Cu3O4V
Band-gap energy: 1.17 eV

Cs2HgSe2(H2O)2
Band-gap energy: 2.4 eV